It takes around 2.53 eV to lift an electron across the bandgap of Na4MgGe2Se6. Na3In2P3 has a bandgap of about 1.27 eV.